Reported measurements

## MgB2 (P6/mmm, polycrystal): Resistivity ratio rho(300 K)/rho(40 K) of dense polycrystalline MgB2 under 9.0 GPa of hydrostatic compression (not biaxial strain), having risen linearly with pressure from 1.93 at 1.5 GPa
Measured results
value: 2.05 1 (ratio of resistivities)